Values from experiment

Experiment gives NiS1.57Se0.43 (Pa-3, 298 K) a unit cell of a = 5.746 Å.
Experiment gives H4C3I2O2 (P21/c, 130 K) a unit cell of 16.35 Å³ per atom.
Experiments find that C2H5O2N (P21, 290 K) has a unit cell of 7.89 Å³ per atom.
Experiments find that Cs5Ga3Se7 (C2/m) has a unit cell of 35.97 Å³ per atom.
Experiment gives ZnP2 (P43212) a unit cell of a = 5.073 Å, c = 18.57 Å.
Experiment gives SrSn4 (Cmcm, orthorhombic Cmcm, 100 K) a unit cell of a = 4.581 Å, b = 17.315 Å, c = 7.024 Å.
Experiment gives Li2.74Fe0.26N (P6/mmm, hexagonal alpha-Li3N type, 300 K) a unit cell of a = 3.69 Å, c = 3.816 Å.
Experiments find that Ca2SiO4 (P21/c) has a unit cell of 12.38 Å³ per atom.
Experiments find that Tb2O2Se (P-3m1, 100 K) has a unit cell of a = 3.855 Å.
Experiments find that U2PdS4 (Fdd2) has a unit cell of a = 10.725 Å, b = 13.148 Å, c = 8.381 Å, 21.10 Å³ per atom.
Experiment gives Cd3(As0.66P0.34)2 (P42/nmc, tetragonal P42/nmc) a unit cell of a = 8.886 Å, c = 12.46 Å.
Experiment gives YGa1.82Al0.18 (P6/mmm, film) a unit cell of a = 4.238 Å.